{"formula": "ZrS3 (P21/m): Wavelength of the excitonic absorption maximum at the Ti-rich end of Zr1-xTixS3; it rises monotonically (a red shift) from 500.0 nm at the ZrS3 end as Ti replaces Zr over the whole range 0 < x < 1", "source": "measured", "value [nm]": 960}
{"formula": "TiAl (P4/mmm, polycrystal, 295 K): Lattice parameter a of the four-atom face-centred L10 cell (√2 times the primitive a) of strongly Al-rich γ-TiAl holding 1.9 at% W and 58.4 at% Al; an absolute value, not a change", "source": "measured", "value [nm]": 0.3984}
{"formula": "ZrCu (Pm-3m): Lattice constant a at room temperature of the monoclinic Cm martensite (16-atom cell, unique axis b) formed from CsCl-type CuZr (a = 0.3262 nm)", "source": "measured", "value [nm]": 0.63374}
{"formula": "SrHfO3 (Pnma, powder): Wavelength of the second (higher-energy) sub-gap excitation band of the 334 nm luminescence centre in Sr-deficient SrHfO3; the centre is thought to involve the Sr vacancy, but its nature is not established", "source": "measured", "value [nm]": 221}